Measured properties

[experimental] SiC (P63mc, at 651 nm, in the basal plane, 300 K): refractive index = 2.6173